Experiment gives TbB4 (P4/mbm) a unit cell of a = 7.12 Å, c = 4.031 Å, 10.22 Å³ per atom.

Experiment gives NaMn2O4 (Pnma, powder, 1.5 K) a unit cell of a = 8.861 Å, b = 2.841 Å, c = 11.197 Å.

Experiment gives SrHIO (Pnma, powder) a unit cell of b = 4.247 Å.

Experiments find that H2C2O (P21/c, 125 K) has a unit cell of 9.81 Å³ per atom.

Experiment gives AgSbC2N2Cl2F6 (P2/c) a unit cell of 18.66 Å³ per atom.

Experiment gives Rb2ReF6 (P-3m1, 100 K) a unit cell of a = 5.993 Å.

Experiments find that TaB (Cmcm, polycrystal) has a unit cell of a = 3.28 Å, b = 8.67 Å, c = 3.15 Å.

Experiments find that Ca2RuO4 (Pbca, orthorhombic Pbca, antiferromagnetic insulator, 90 K) has a unit cell of a = 5.383 Å, c = 11.729 Å.

Experiments find that C4H7BrN (P-1, 293 K) has a unit cell of 10.23 Å³ per atom.

Experiments find that CeCo2P2 (I4/mmm, powder, 2 K) has a unit cell of a = 3.889 Å, c = 9.533 Å.

Experiment gives Sm4RhMg (F-43m) a unit cell of a = 13.921 Å.

Experiment gives Li6CoCl8 (Fm-3m, powder) a unit cell of a = 10.258 Å.

Experiment gives K5CeCu2N12O24 (Pn-3) a unit cell of a = 10.64 Å, 13.69 Å³ per atom.

Experiments find that VPO4 (Cmcm) has a unit cell of a = 5.232 Å, b = 7.774 Å, c = 6.285 Å.

Experiment gives Nb3Br8 (R-3m) a unit cell of a = 7.08 Å, c = 38.975 Å, 25.64 Å³ per atom.

Experiments find that PdSb (P63/mmc, powder) has a unit cell of a = 4.077 Å, c = 5.593 Å.

Experiment gives SnF2 (P212121, powder) a unit cell of a = 4.989 Å, b = 5.139 Å, c = 8.478 Å.

Experiments find that B10H13CSN (P21/c) has a unit cell of 10.45 Å³ per atom.

Experiment gives Co2.5Pd2.5Zn8 (I-43m, 293 K) a unit cell of a = 9.098 Å.

Experiments find that TiFeH1.9 (Cmmm) has a unit cell of b = 7.043 Å.

Experiment gives Rb2PdI6 (Fm-3m) a unit cell of a = 11.185 Å.

Experiment gives KSrNb2O6F (Immm, 298 K) a unit cell of a = 3.86 Å, b = 7.693 Å, c = 22.22 Å, 15.00 Å³ per atom.

Experiments find that MgFe6Ge6 (P6/mmm) has a unit cell of a = 5.067 Å, c = 8.045 Å, 13.76 Å³ per atom.

Experiments find that C12H8Cu3N14O6 (P-1, 293 K) has a unit cell of 11.77 Å³ per atom.

Experiment gives Pr(GaRh)2 (P4/nmm, powder) a unit cell of a = 4.334 Å, c = 9.598 Å.

Experiment gives Cs2PoI6 (Fm-3m) a unit cell of a = 11.79 Å, 45.52 Å³ per atom.

Experiment gives Rb3Bi (Fm-3m, powder) a unit cell of a = 8.98 Å.

Experiments find that CePtSi3 (I4mm, 300 K) has a unit cell of a = 4.322 Å.

Experiment gives Nb2Se (C2/m) a unit cell of 18.51 Å³ per atom.

Experiment gives YbPb3 (Pm-3m) a unit cell of a = 4.867 Å, 28.82 Å³ per atom.

Experiment gives SnSe (Pnma, powder, low-temperature orthorhombic, Pnma setting) a unit cell of a = 11.53 Å.

Experiments find that YNbO4 (C2/c, 302 K) has a unit cell of b = 10.955 Å.